| Compound | Energy gap (eV) |
|---|---|
| AgRhO₂ | 1.7 |
| AgPbBiTe₃ | 0.28 |
| K₂Ag₂GeSe₄ | 2.0 |
| CsAgPSe₃ | 2.55 |